Sr2TaInO6 is known to have a bandgap of 3.84 eV.

The conduction band of CALGO (CaGdAlO4) lies approximately 4.5 eV above its valence band.